| Material | Forbidden gap (eV) |
|---|---|
| K(NiS)2 | 0 |
| nickel thiogallate | 1.5 |